| Crystal | Band-gap energy (eV) |
|---|---|
| potassium iodide | 6.2 |
| Sb0.4Bi0.6SeI | 1.34 |
| lanthanum diiodide (LaI2) | 0 |
| lanthanum oxide iodide | 4.82 |